## MnPSe3 (R-3): Néel temperature (in-plane Néel-type antiferromagnetic order) of the bulk MnPSe3 crystal, the reference for few-layer (0001) sheets
Measured results
value: 68 K

## VTe2 (P-3m1, film, 10 layers): Upper of two possible charge-density-wave transition temperatures in a VTe2 film about ten layers thick, seen as a resistance anomaly (period of the order unknown)
Measured results
value: 240 K

## B2Mo (P6/mmm, polycrystal): Superconducting transition temperature (onset of the resistive drop) of AlB2-type MoB2 with 40% of the Mo replaced by Ta
Measured results
value: 3.17 K

## Mn5Si3 (P63/mcm, polycrystal): Néel temperature (paramagnetic to antiferromagnetic) of Mn3Fe2Si3, with 40% of Mn replaced by Fe (100 K without Fe)
Measured results
value: 134 K